Measured properties

formula, source, elastic constant C44 [GPa]
Lu (P63/mmc), measured, 27
"NaF (Fm-3m, 298 K)", measured, 28
GaSe (P-6m2), measured, 10
Ca3TaGa3(SiO7)2 (P321), measured, 42
MgSiO3 (Pnma), measured, 182
"FeCO3 (R-3c, by Brillouin spectroscopy)", measured, 41
"Mn3Sn (P63/mmc, hexagonal kagome, antiferromagnetic, 300 K)", measured, 52
"SiC (P63mc, 6-layer polytype, 300 K)", measured, 163
"Sc (P63/mmc, 300 K)", measured, 28
"Ag (Fm-3m, 300 K)", measured, 46
CaCO3 (R-3c), measured, 34
InAs (F-43m), measured, 40